(NH4)2PtI6 possesses a bandgap of 1.36 eV. Cysteine (C3H7NO2S) is a wide-gap material whose bandgap is approximately 4.68 eV.